For CsBi₂, the band gap is zero. CsBi₄Te₆ is a narrow-gap material with a band gap of about 0.1 eV. Take the band gap of CsIO₃ to be approximately 4.2 eV. CsBe₂BO₃F₂ is characterized by a band gap of 8.23 eV. Cs₂TiI₆ has a 1.02 eV band gap. CsCuBr₃ exhibits a band gap of around 1.8 eV.